The bandgap in Ag2CdGeS4 amounts to 2.32 eV.

EuCdGeS4 is a semiconductor whose bandgap is approximately 2.5 eV.

The accepted value for the bandgap of Cd0.9Zn0.1Te is 1.57 eV.

The conduction band of CsAgCdS2 lies about 2.42 eV above its valence band.

CdCl2 possesses a bandgap of about 6.4 eV.

Cd0.2945Hg0.7055Te is a narrow-gap material. Its bandgap is 0.22 eV.